Measured properties

formula, source, unit cell
La3InN (Pm-3m), measured, a = 5.11 Å
"Ca1.99Eu2.01In3Ge4 (C2/m, 200 K)", measured, "a = 16.987 Å, b = 4.548 Å, c = 7.526 Å"
Y(FeB)2 (I4/mmm), measured, "a = 3.546 Å, c = 9.555 Å"
"MnH14C4N8O6 (P-1, 293 K)", measured, 9.39 Å³ per atom
"H2CCl (Pnma, 100 K)", measured, "a = 7.745 Å, b = 9.337 Å, c = 5.858 Å, 13.24 Å³ per atom"
"CdO (Fm-3m, film)", measured, a = 4.703 Å
TeO2 (P42/mnm), measured, "a = 4.799 Å, c = 3.778 Å, 14.50 Å³ per atom"
LuRu (Pm-3m), measured, "a = 3.329 Å, 18.45 Å³ per atom"
HgPt2Se3 (C2/m), measured, 23.82 Å³ per atom
AgAuCl4 (C2/c), measured, 24.88 Å³ per atom
"NiHClO (R-3m, 295 K)", measured, "a = 3.261 Å, c = 17.006 Å"
RbFeH4Cl3O2 (Pcca), measured, "a = 8.876 Å, b = 6.872 Å, c = 11.181 Å, 15.50 Å³ per atom"
Cs7NbIn3As5 (P-1), measured, 38.95 Å³ per atom
"C5H5N3O (P-1, powder, 295 K)", measured, "a = 5.216 Å, b = 5.723 Å, c = 9.926 Å"
Li2CdSiO4 (Pnma), measured, "a = 10.715 Å, b = 6.479 Å, c = 5.119 Å, 11.11 Å³ per atom"
"KNpAgS3 (Cmcm, 296 K)", measured, "a = 4.058 Å, b = 13.989 Å, c = 10.422 Å"
"Ca0.4La1.25Ba1.35Cu3O7.1 (P4/mmm, tetragonal 123-type cuprate)", measured, "a = 3.877 Å, c = 11.668 Å"
"NaH9C4O7 (P-1, 25 K)", measured, 9.51 Å³ per atom
"Al2Si2H4O9 (P1, powder, 1.5 K)", measured, c = 7.391 Å
"C7H6N2 (P21, 110 K)", measured, "a = 7.428 Å, b = 5.748 Å, c = 7.63 Å"
KMnH4Cl3O2 (P-1), measured, 16.09 Å³ per atom
Cu0.01Bi2Te2Se (R-3m), measured, "a = 4.3 Å, c = 30 Å"
"C14H11OS2 (P21/c, 173 K)", measured, 10.96 Å³ per atom
Te3As2 (C2/m), measured, 28.45 Å³ per atom
LaCuS2 (P21/c), measured, 20.86 Å³ per atom
K2PtBr4 (P4/mmm), measured, "a = 7.35 Å, c = 4.326 Å"
CsCu2Cl3 (Cmcm), measured, "a = 9.49 Å, b = 11.88 Å, c = 5.61 Å, 26.35 Å³ per atom"
"Tb5Ni2In4 (Pbam, powder, 130 K)", measured, c = 3.594 Å
"CH10N2O5 (P2/c, 150 K)", measured, 7.81 Å³ per atom
USn3 (Pm-3m), measured, "a = 4.61 Å, 24.49 Å³ per atom"
Te2As2Se8SO2F12 (P21/c), measured, 20.91 Å³ per atom
GdFe4P12 (Im-3), measured, a = 7.795 Å